{"formula": "Rb3Rh2Br9 (P63/mmc, powder)", "source": "experimental", "unit cell": "a = 7.277 Å, c = 18.544 Å"}
{"formula": "ZnAg2H24C6I4N6 (P63, 293 K)", "source": "experimental", "unit cell": "a = 9.055 Å, c = 14.447 Å, 11.93 Å³ per atom"}
{"formula": "Li10Ge(PS6)2 (P42/nmc, 295 K)", "source": "experimental", "unit cell": "a = 8.71 Å, c = 12.603 Å"}
{"formula": "Ho2Ti2O7 (Fd-3m, cubic pyrochlore, 142 K)", "source": "experimental", "unit cell": "a = 10.09 Å"}
{"formula": "NdCo2B2 (P-1, 300 K)", "source": "experimental", "unit cell": "12.69 Å³ per atom"}
{"formula": "KEu(FeAs)4 (I4/mmm)", "source": "experimental", "unit cell": "a = 3.867 Å, c = 13.091 Å"}
{"formula": "DyCuMg2 (Pmma, polycrystal)", "source": "experimental", "unit cell": "a = 13.53 Å, b = 3.755 Å, c = 13.793 Å"}
{"formula": "Nb (Im-3m)", "source": "experimental", "unit cell": "a = 3.299 Å"}